## BeO (P63mc): Temperature at which the high-temperature beta phase of BeO (later indexed as P42/mnm) reverts to wurtzite on cooling at ambient pressure (± 50 °C)
Measured results
value: 1980 degC

## VO2 (P42/mnm, film): Temperature below which metallic rutile VO2 orders into the V-V dimerised monoclinic semiconductor (mean of heating and cooling), nominally undoped reference film of a Ge-doping series (0.1 ± 0.1 at.% Ge)
Measured results
value: 66.3 degC

## TlF (P4/nmm): Temperature above which TlF is tetragonal (orthorhombic TlF II to tetragonal TlF I transition) at a pressure of 8.3 kbar; pressure lowers it from 81 degC at ambient pressure, favouring the slightly denser tetragonal phase
Measured results
value: 59 degC

## TiPd (Pmma): Austenite finish temperature (orthorhombic B19 to cubic B2, on heating) of undoped Ti50Pd50, the reference for Zr replacing Ti
Measured results
value: 587 degC

## LaNbO4 (C2/c): Approximate temperature of the structural transition from monoclinic fergusonite (below) to tetragonal scheelite (above) in LaNbO4 with 1% of the La replaced by Ca
Measured results
value: 495 degC

## BaTiO3 (P4mm, polycrystal): Ferroelectric Curie temperature (tetragonal to cubic) of BaTi1-xZrxO3 with x = 0.027 of the Ti replaced by Zr
Measured results
value: 124.8 degC

## ZrO2 (P42/nmc): Temperature at which the tetragonal phase starts to form from monoclinic ZrO2 on heating, with 1 mol% CaO; undoped ZrO2 starts at 1150 degC, so Ca lowers it
Measured results
value: 1100 degC

## TiPt (Pmma): Martensite start temperature (cubic B2 to orthorhombic B19, on cooling) of TiPt with 10% of the Pt replaced by Co (Ti50Pt45Co5), lower than in undoped TiPt (roughly 1000 degC)
Measured results
value: 907 degC